Laboratory data

## CaWO4 (I41/a, give or take 0.9, at room temperature, by x-ray diffraction under pressure, on a powder)
Measured results
pressure derivative of the bulk modulus: 5.6